Bandgap
- BaHf0.176Zr0.824S3: 1.88 eV
- Cu₂BaGeS₄: 2.49 eV
- RbCu₂VS₄: 1.45 eV
- CdSc₂S₄: 2.3 eV
- Sr₂ScO₃CuS: 3.17 eV
- Rb₂Sn₂S₈: 2.16 eV